ZrGeTe4 possesses a bandgap of 0.5 eV.

The conduction band of zinc indium telluride lies 1.4 eV above its valence band.